Table 5. Band gap of some solids
Material	$E_g$ (eV)
SmHfO₂N	2.85
Eu₂O₃	4.3